It takes around 3.17 eV to lift an electron across the band gap of Cs2UCl6.

Cs3ZnI5 is a wide-gap material. Its band gap is 4.33 eV.

CsBiC4 is a metal (Eg = 0 eV).

For CsPbBr1.2Cl1.8, the band gap is about 2.65 eV.

Cs2PbI2Cl2 is a wide-gap material whose band gap is approximately 3.04 eV.

Eg(CsCuZrS3) = 1.42 eV.

The conduction band of Cs2SnCl2.97Br3.03 lies 3.59 eV above its valence band.

CsTaWO6 has a band gap of 3.5 eV.

It takes 3.38 eV to lift an electron across the band gap of Cs4PbI6.

Take the band gap of CsSmGeSe4 to be approximately 2.2 eV.